Values from experiment

## Na2CrO4 (Cmcm): Temperature of the structural transition from the Cmcm solid solution to the hexagonal high-temperature phase when all Cr is replaced by S (pure Na2SO4); it falls to this from 413 degC in unsubstituted Na2CrO4
Lab-measured results
value: 235 degC